## VTe2 (P-3m1): Charge-density-wave ordering temperature (trigonal 1T to monoclinic 1T'' with 3x1x3 double zigzag V chains, on cooling) of undoped VTe2, the Ti-free reference of the V1-xTixTe2 series; about 475 K
Lab-measured results
value: 475 K

## Mn(BiTe2)2 (R-3m): Neel temperature (antiferromagnetic order) of MnBi2Te4 with 75% of the Mn replaced by Pb, down from 24.5 K in pure MnBi2Te4
Lab-measured results
value: 4 K

## Hf (P63/mmc): Temperature of the structural transition of Hf from hcp (stable below) to bcc (stable above) at ambient pressure, where the two Gibbs energies are equal (uncertainty 50 K)
Lab-measured results
value: 2054 K

## BaTiO3 (P4mm, polycrystal): Ferroelectric Curie temperature (tetragonal to cubic transition) with 10% of Ba replaced by Ca
Lab-measured results
value: 411 K

## Al(FeB)2 (Cmmm, polycrystal): Curie temperature of AlFe2B2 made with 11B: ferromagnetic order (Fe moments parallel along a) sets in below it, by a second-order transition from the paramagnet
Lab-measured results
value: 285 K

## Cr2CdO4 (Fd-3m): Curie-Weiss temperature of cubic, paramagnetic CdCr2O4 in the convention chi = C/(T + theta), where a positive value means antiferromagnetic Cr-Cr coupling
Lab-measured results
value: 70 K

## In (I4/mmm, polycrystal): superconducting transition temperature of In with 10.000 at.% Sn (pure In: 3.40 K)
Lab-measured results
value: 4.744 K

## Ta2NiO6 (P42/mnm): Néel temperature of trirutile NiTa2O6: below it the Ni spins have long-range antiferromagnetic order, with antiparallel chains along <110> within each Ni plane
Lab-measured results
value: 10.5 K

## Sc(MnSn)6 (P6/mmm): Néel temperature of ScMn6Sn6, below which it orders antiferromagnetically as a double spiral along c, with the Mn spins parallel within each kagome plane
Lab-measured results
value: 390 K

## Ca2CoSi2O7 (P-421m): Néel temperature, below which the Co spins order antiferromagnetically (nearly collinear, spins in the ab plane, propagation vector zero)
Lab-measured results
value: 6 K

## MgCr2O4 (Fd-3m, powder): Antiferromagnetic Néel temperature of Mg1.04Cr1.96O4, in which excess Mg sits on 2% of the Cr sites (Mg-on-Cr antisites, compensated by Cr4+); down from 12.8 K in stoichiometric MgCr2O4
Lab-measured results
value: 12.4 K

## Fe3GeTe2 (P63/mmc, powder): Ferromagnetic Curie temperature of Fe2.69GeTe2, with 0.31 vacancies per formula unit on the 11-fold Fe(2) site
Lab-measured results
value: 140 K